composition	value (measured) [GPa]
YS (Fm-3m, powder): Resistance of the cell volume to hydrostatic pressure, -V dP/dV at zero pressure (positive: the volume shrinks), from a Birch-Murnaghan fit with B0' fixed at 4.0 to X-ray volumes measured from 0 to 23 GPa; uncertainty 5 GPa	93